Values from experiment

Gd(Tl3Te2)3 (I4/m, polycrystal) was studied experimentally, and its unit cell equals a = 8.87 Å, c = 13.027 Å. CrSBr (Pmmn, powder, FeOCl-type layered) was studied experimentally, and its unit cell equals a = 3.5 Å, b = 4.78 Å. Dy5Pt2In4 (Pbam, polycrystal, 295 K) was studied experimentally, and its unit cell equals a = 7.989 Å, b = 18.055 Å. C3H6O3N8 (P21/c, 150 K) was studied experimentally, and its unit cell equals 9.21 Å³ per atom. Cu2O (Pn-3m, powder, cuprite, simple cubic, 293 K) was studied experimentally, and its unit cell equals a = 4.268 Å. Ca3SiO (Imma, 295 K) was studied experimentally, and its unit cell equals a = 6.668 Å, b = 9.43 Å, c = 6.668 Å. As measured, Na0.62Li0.38VO3 (C2/c) is found to have a unit cell of a = 10.228 Å, b = 9.15 Å, c = 5.85 Å. NaCuHfS3 (Pnma, 173 K) was studied experimentally, and its unit cell equals a = 12.884 Å. As measured, Ca0.90Sm1.10CoO4 (I4/mmm) is found to have a unit cell of a = 3.73 Å, c = 11.857 Å. CsBa2Ni2F9 (R-3m, 293 K) was studied experimentally, and its unit cell equals a = 5.855 Å, c = 21.209 Å. Tl2SnS3 (C2/m) was studied experimentally, and its unit cell equals 27.15 Å³ per atom. As measured, ReAgH3C2N3O4 (P-1, 296 K) is found to have a unit cell of 12.30 Å³ per atom. CeCo4B4 (P42/nmc) was studied experimentally, and its unit cell equals a = 5.059 Å, c = 7.063 Å, 10.04 Å³ per atom. As measured, TlV5Se8 (C2/m) is found to have a unit cell of 19.62 Å³ per atom. As measured, Fe2C7S2O7 (Pnma) is found to have a unit cell of a = 14.131 Å, b = 12.9 Å, c = 6.764 Å, 17.13 Å³ per atom. Ba3PbO (Pm-3m, 295 K) was studied experimentally, and its unit cell equals a = 5.489 Å. As measured, Cs2GeF6 (Fm-3m, powder, 299 K) is found to have a unit cell of a = 9.021 Å. C12H4F4I2O2 (P-1, 296 K) was studied experimentally, and its unit cell equals a = 5.778 Å, b = 6.354 Å, c = 10.013 Å. FeS (P-62c) was studied experimentally, and its unit cell equals a = 5.965 Å, c = 11.757 Å, 15.10 Å³ per atom. As measured, NaB11H12C (Pca21) is found to have a unit cell of a = 9.782 Å, b = 9.625 Å, c = 10.093 Å, 9.50 Å³ per atom. Ba3InIr2O9 (P63/mmc, powder, hexagonal perovskite (6H type), 300 K) was studied experimentally, and its unit cell equals a = 5.832 Å, c = 14.488 Å. As measured, ScP2H7CNO8 (P2/c, 173 K) is found to have a unit cell of 9.23 Å³ per atom. YAgTe2 (P-421m) was studied experimentally, and its unit cell equals a = 7.126 Å. As measured, BaLaI4 (C2/c, 293 K) is found to have a unit cell of c = 7.414 Å.